BaLa4Ti4O15 is a wide-gap material with a band gap of approximately 3.85 eV. The accepted value for the band gap of La3GaS5O is approximately 2.3 eV. The band gap of LaS0.108Se0.892F is 2.23 eV. LaRu4Sb12 has no band gap: it is a metal.